Laboratory data

By experiment, one obtains for Ba3Sr4B3O9F5 (P63mc, 293 K) a unit cell of a = 10.895 Å, c = 6.938 Å, 14.86 Å³ per atom.